Some typical values of the band gap are 1.4 eV for Cu2Sn0.5Si0.5S3 and 0 eV for CeRuSiH.